formula, source, value [GPa]
"Se (R-3m, powder, Se-V', beta-Po-type rhombohedral, 300 K): Se-V' to Se-VI (bcc), onset", measured, 140
"BaO2 (I4/mmm, powder): Approximate pressure at which tetragonal I4/mmm BaO2 transforms, reversibly, to the orthorhombic Cmmm phase on compression at room temperature without a pressure medium (the two phases coexist there)", measured, 37
"Sn (I4/mmm, body-centered tetragonal to body-centered orthorhombic gamma-Sn, 300 K): bct to bco distortion on compression at room temperature", measured, 32.5
"Ca2RuO4 (Pbca, powder, L-Pbca to Bbcm, 300 K): L-Pbca to Bbcm, continuous, octahedral tilt vanishes", measured, 5.5